Band gap
- BaCu3InS4: 2.02 eV
- AgPbSbS3: 1.5 eV
- ZnS2: 2.7 eV
- CrSbS3: 0.9 eV
- CsBa2SnS4Cl: 2.6 eV
- Ag2CdGeS4: 2.32 eV